TaRuSi (Ima2, ceramic, orthorhombic TiFeSi type, calorimetric) by measurement -> Debye temperature 296 K
SrMn2P2 (P-3m1, trigonal CaAl2Si2-type, calorimetric) by measurement -> Debye temperature 329 K
BaCo2Al9 (P6/mmm, calorimetric) by measurement -> Debye temperature 474 K
RuSb2 (Pnnm, calorimetric) by measurement -> Debye temperature 359 K
LuCoC2 (Amm2, orthorhombic CeNiC2-type, calorimetric) by measurement -> Debye temperature 444 K
InBi (P4/nmm, calorimetric) by measurement -> Debye temperature 120 K
BiPdSe (P213, calorimetric) by measurement -> Debye temperature 186 K
Nb (Im-3m, bcc, calorimetric) by measurement -> Debye temperature 276 K
Ni4Sb8.2Sn3.8 (Im-3, calorimetric) by measurement -> Debye temperature 223 K
MgTiO3 (R-3, elastic) by measurement -> Debye temperature 687 K
NbAs (I41md, Weyl semimetal phase, calorimetric) by measurement -> Debye temperature 450 K
TiCoSb (F-43m, polycrystal, elastic) by measurement -> Debye temperature 416 K
Nb2SnC (P63/mmc, calorimetric) by measurement -> Debye temperature 380 K
TeO2 (P43212, elastic) by measurement -> Debye temperature 235 K
Ti3GeC2 (P63/mmc, polycrystal, 95% dense, elastic) by measurement -> Debye temperature 728 K
Ti0.2917Hf0.2917Ta0.2917Nb0.125 (Im-3m, calorimetric) by measurement -> Debye temperature 181.5 K
BaAl2O4 (P63, polycrystal, calorimetric) by measurement -> Debye temperature 428 K
MnCo2Si (Fm-3m, calorimetric) by measurement -> Debye temperature 520 K
UCo3B2 (P6/mmm, calorimetric) by measurement -> Debye temperature 345 K
NaAl0.99Ga0.01Ge (P4/nmm, calorimetric) by measurement -> Debye temperature 235 K
CaCo1.86As2 (I4/mmm, collapsed-tetragonal ThCr2Si2-type, calorimetric) by measurement -> Debye temperature 212 K
LaRu4As12 (Im-3, polycrystal, calorimetric) by measurement -> Debye temperature 355 K
Ge (Fd-3m) by measurement -> Debye temperature 374 K
U2RhIn8 (P4/mmm, tetragonal Ho2CoGa8-type, calorimetric) by measurement -> Debye temperature 150 K
Rh (Fm-3m, polycrystal, calorimetric) by measurement -> Debye temperature 528.6 K
Cu0.05ZrTe3 (P21/m, doped, monoclinic ZrTe3, calorimetric) by measurement -> Debye temperature 186 K
InBi (P4/nmm, calorimetric) by measurement -> Debye temperature 139.8 K
Mo3Ge (Pm-3n, polycrystal, calorimetric) by measurement -> Debye temperature 510 K
NbNi2Al (Fm-3m, calorimetric) by measurement -> Debye temperature 280 K
Nb6Zr (Im-3m, calorimetric) by measurement -> Debye temperature 258.2 K
LuOs3B2 (P6/mmm, from the low-temperature heat capacity, on a polycrystal) by measurement -> Debye temperature 316 K
YTe3 (Cmcm, calorimetric) by measurement -> Debye temperature 183.8 K